| Crystal | E_g (eV) |
|---|---|
| SrTaO₂N | 2.1 |
| VTa₃S₆ | 0 |
| TaAgSe₂O₇ | 3.55 |
| GaTaO₄ | 4.61 |
| TaIrGe | 1.64 |
| Sr₂Ta₂O₇ | 4.6 |
| YTaN₂O | 2.1 |
| LiTa₃(Bi₂O₇)₂ | 3.5 |
| SbTaO₄ | 3.7 |
| Ta₄AlC₃ | 0 |